Laboratory data

## NaFeGe2O6 (C2/c, down to about 2 K, from the magnetic susceptibility, on a single crystal, in an incommensurate cycloid, by earlier neutron diffraction)
Lab-measured results
magnetic order: antiferromagnetic